composition	unit cell (experimental)
GdIrIn5 (P4/mmm)	a = 4.62 Å, c = 7.41 Å
Cs2SeCl6 (Fm-3m)	a = 10.26 Å, 30.0 Å³ per atom
Ge0.522Sn0.406Mn0.072Te (Fm-3m, cubic rock salt, 300 K)	a = 6.1 Å
BaZnSbF (P4/nmm, powder)	a = 4.44 Å
Ni0.63Mn0.37 (Fm-3m)	a = 3.67 Å
Mg2Si0.3Sn0.6925Bi0.0075 (Fm-3m, doped, cubic antifluorite)	a = 6.62 Å
BaYCoCuO5 (P4/mmm)	a = 3.87 Å, c = 7.57 Å
P2H14C4N4O7 (P-1, 273 K)	9.1 Å³ per atom
K3SbS4 (Cmc21)	a = 10.71 Å, b = 11.29 Å, c = 7.71 Å, 29.1 Å³ per atom
Ti6Ge5 (Ibam)	a = 7.95 Å, b = 16.91 Å, c = 5.23 Å, 16.0 Å³ per atom
Pr3InN (Pm-3m)	a = 5.01 Å, 25.1 Å³ per atom
NiH12SO10 (P41212)	a = 6.78 Å, c = 18.29 Å, 8.8 Å³ per atom
LiMgP (F-43m)	a = 6 Å
CsCoH5C2P2O6 (P21/c, 293 K)	12.4 Å³ per atom
CsCu2F5 (P21/c, 293 K)	15.5 Å³ per atom
Zr0.83Ti0.17O2 (P42/nmc)	a = 3.58 Å, c = 5.19 Å
InSbSe3 (Pnma)	c = 14.02 Å
GdPbAu (F-43m)	a = 6.78 Å, 25.9 Å³ per atom
C8H6O6Pb (P-1, 293 K)	10.3 Å³ per atom
BiH10C4Br4NO (P21/c, 300 K)	14.7 Å³ per atom
RhB1.1 (P63/mmc)	a = 3.31 Å, c = 4.22 Å
Cu(NCS)2 (P-1, powder, triclinic chain structure, 295 K)	a = 3.92 Å, b = 5.66 Å, c = 6.07 Å
AuI (P42/ncm, powder, 295 K)	a = 4.36 Å, c = 13.71 Å
Zr3Al3C5 (P63/mmc, powder)	a = 3.35 Å, c = 27.64 Å
C (P63/mmc, monolayer, graphene, 300 K)	a = 2.46 Å
LuNi2 (F-43m, polycrystal)	a = 14.11 Å
ThB6 (Pm-3m)	a = 4.09 Å, 9.8 Å³ per atom
PbSbO2I (I4/mmm)	a = 4.01 Å, c = 13.63 Å
Mg3V2O8 (Cmce, powder, 298 K)	a = 6.06 Å, b = 11.44 Å, c = 8.31 Å
HgH4C3Br2N (P-1, 100 K)	15.4 Å³ per atom
Al0.740Fe0.950Si0.310 (Pm-3m)	a = 2.85 Å
KCo2As2 (I4/mmm, ThCr2Si2-type body-centred tetragonal, 300 K)	a = 3.81 Å, c = 13.58 Å